Consider CaSiN2 (orthorhombic), which has a band gap of about 4.16 eV.

What is the band gap of CaCl2? It is 10.5 eV.

Ca4Bi6O13 is a semiconductor. Its band gap is 2.82 eV.

CaPtSi3 has no band gap: it is a metal.

It takes 1.6 eV to lift an electron across the band gap of Ca2ZnN2.

Ca3PbN is metallic, so its band gap is 0 eV.